Experimental results

composition & method & unit cell \\
\hline
CrOCl (Pmmn) & experiment & a = 3.18 Å \\
HoB2C2 (P4/mbm) & experiment & a = 5.34 Å, c = 3.54 Å, 10.1 Å³ per atom \\
C7H11N3O3 (P-1, 120 K) & experiment & 9.2 Å³ per atom \\
FeTiO3 (R-3, powder) & experiment & a = 5.09 Å, c = 14.08 Å \\
Sr2V3Se5O18 (Pnma, 293 K) & experiment & a = 16.92 Å, b = 10.64 Å, c = 9.06 Å, 14.6 Å³ per atom \\
C6H20BGaO (P-1, 190 K) & experiment & a = 7.46 Å, b = 7.9 Å, c = 10.54 Å \\
SrGe2B2O8 (Pnma, 293 K) & experiment & a = 8.26 Å, b = 8.11 Å, c = 9.15 Å, 11.8 Å³ per atom \\
Ag2GeO3 (P212121, powder) & experiment & a = 4.63 Å, b = 7.14 Å, c = 10.41 Å \\